Table 2. Band gap of some solids
Material	$E_g$ (eV)
CaGa2S4	4.2
Ca2SnS4	2.32
KCaF3	10.86
Ca2PbO4	2.94
ZnCaOS	3.7
CaBi2	0
CaS	4.4
CaCe2S4	2.15
CaSnO3	4.4
CaMo6S8	0